composition & method & unit cell \\
\hline
GdFe4P12 (Im-3, powder) & experiment & a = 7.796 Å \\
SrZn2P2 (P-3m1, powder) & experiment & c = 7.101 Å \\
Sb (R-3m) & experiment & a = 4.308 Å, c = 11.274 Å, 30.20 Å³ per atom \\
KYb3F10 (Fm-3m) & experiment & a = 11.431 Å, 13.34 Å³ per atom \\
Lu6MoO12 (R-3, powder) & experiment & a = 9.594 Å, c = 9.127 Å \\
Cr1.8Mo0.2GaC (P63/mmc, 295 K) & experiment & a = 2.902 Å, c = 12.645 Å \\
TlHg (Pm-3m) & experiment & a = 3.715 Å, 25.64 Å³ per atom \\
C6H11NOS (P-1, 173 K) & experiment & 8.96 Å³ per atom \\
Mg0.971Fe0.029B2 (P6/mmm, 295 K) & experiment & a = 3.081 Å, c = 3.515 Å \\
Ba4In2Te2Se5 (P4/mbm) & experiment & a = 8.602 Å, c = 11.305 Å \\
H2C2NO (P21/c, 293 K) & experiment & 9.72 Å³ per atom \\
CsSiBiS4 (P21/c, 153 K) & experiment & 27.98 Å³ per atom \\
CoH14C6N2Cl4 (P21/c, 120 K) & experiment & 10.79 Å³ per atom \\
CuH10C4O6 (P21/c, 292 K) & experiment & 9.54 Å³ per atom \\
MnCuSb (F-43m, powder) & experiment & a = 6.097 Å \\
Sr2GeSe4 (Ama2) & experiment & a = 10.284 Å, b = 10.543 Å, c = 7.411 Å, 28.70 Å³ per atom \\
Mo0.948Al0.954Si1.098 (P6222) & experiment & a = 4.733 Å, c = 6.589 Å \\
C7H6NO4 (P-1, 180 K) & experiment & 9.26 Å³ per atom \\
Fe2Ge3 (P-4c2) & experiment & a = 5.585 Å, c = 8.94 Å \\
MoS0.2Se1.8 (P63/mmc) & experiment & c = 12.896 Å \\
Pb4Fe3O8Br (P4/mmm, powder, 10 K) & experiment & a = 3.914 Å, c = 15.509 Å \\
HoWClO4 (C2/m) & experiment & c = 6.833 Å \\
Ba2GdNbO6 (I4/m, powder, 295 K) & experiment & a = 5.996 Å, c = 8.515 Å \\
C3H6O4NS (P-1, 100 K) & experiment & 9.62 Å³ per atom \\